Experimental results

formula, source, value [Fe fraction x of In sites]
"InCuS2 (I-42d, powder): Solubility of Fe on the In site of CuInS2: Fe fraction x in CuIn1-xFexS2 at which a minute secondary phase first appears after solid-state synthesis (samples up to x = 0.125 are phase pure)", lab-measured, 0.15